Experimental results

formula	unit cell (experimental)
Mg1.06Fe5.94O9 (C2/m, doped, monoclinic C2/m, 300 K)	a = 9.69 Å, b = 2.894 Å, c = 11.44 Å
FeBiO3 (R3c, 296 K)	a = 5.564 Å, c = 13.835 Å, 12.36 Å³ per atom
Sb2O5 (C2/c)	11.37 Å³ per atom
C5H9PO4S (Pna21, 292 K)	a = 11.571 Å, b = 9.724 Å, c = 7.112 Å, 10.00 Å³ per atom
C5H6O4NS2Cl (P21/c, 173 K)	12.52 Å³ per atom
CsSbF6 (R-3)	a = 7.904 Å, c = 8.261 Å
ZnSb2O6 (P-31m, powder)	a = 5.114 Å, c = 4.568 Å
VSe2 (P-3m1, powder, 1T polytype, 300 K)	a = 3.358 Å, c = 6.101 Å
VCoSi (Pnma, powder)	c = 6.835 Å
C15H6BrN3O4 (P21/c, 100 K)	11.47 Å³ per atom
TaSiRh (Pnma)	a = 6.366 Å, b = 3.747 Å, c = 7.298 Å, 14.51 Å³ per atom
Ba8Re2W3O24 (R-3m)	a = 5.813 Å, c = 55.525 Å, 14.64 Å³ per atom
LiMn2O4 (Fd-3m)	a = 8.245 Å, 10.01 Å³ per atom
KSb (P21/c)	37.95 Å³ per atom
C8H16HgMnN12S8 (I-4, 293 K)	a = 17.43 Å, c = 4.175 Å, 13.79 Å³ per atom
Ba4TaMn3O12 (R-3m, powder, trigonal 12-layer hexagonal perovskite, hexagonal setting, 300 K)	a = 5.725 Å, c = 28.149 Å
InAgO2 (R-3m)	a = 3.277 Å, c = 18.878 Å, 14.63 Å³ per atom
C14H17 (P-1, 120 K)	8.90 Å³ per atom
Cu2.207Zn1.045Sn1.002S4 (I-4)	a = 5.432 Å, c = 10.839 Å
LiAlSi2O6 (C2/c)	9.74 Å³ per atom
B6H8N2O9F2 (P21/c, 273 K)	9.24 Å³ per atom
CaGe2O5 (P-1, powder)	c = 6.862 Å
Cs2SiSe4 (C2/m, 298 K)	35.12 Å³ per atom
ErCoH8C6N6O4 (Cmcm, 150 K)	a = 7.286 Å, b = 12.601 Å, c = 13.469 Å, 11.89 Å³ per atom